Eg(Cd0.45Mg0.55Se) = 2.82 eV. Thallium selenide iodide exhibits a band gap of 1.86 eV. Take the band gap of InSb2Se4Br to be 1.35 eV. The band gap of Sr2Sb2Se3O2 is 1.72 eV.